Tl2InGaTe4's band gap is 0.88 eV.

TlS2 possesses a band gap of about 1.4 eV.